Some typical values of the band gap are 2.13 eV for TlErP2Se6 and 2.25 eV for Al0.25Ga0.25In0.5P.